GeTa3 is a metal (E_g = 0 eV).

BaSrTa2(NO2)2 (E_g = 1.95 eV) is a semiconductor.

The accepted value for the band gap of tantalum nickel sulfide is 0.27 eV.

TaGe0.5Si1.5 has no band gap: it is a metal.

The band gap of K2SrTa2O7 is 3.8 eV.

KTaN2 (E_g = 2.5 eV) is a semiconductor.